Some typical values of the band gap are 1.44 eV for CuPb13Sb7S24, 3.0 eV for Cu0.11Li0.89GaO2, 1.74 eV for Cu2EuGeSe4, 1.95 eV for Cu2BaSnS4, 1.8 eV for BaCeCuS3, 2.56 eV for Cu2SiS3, 2.07 eV for Na3CuSnSe4, 0 eV for YbPdCu4, 1.0 eV for Cs4CuSb2Cl12 and 1.7 eV for KHfCuS3.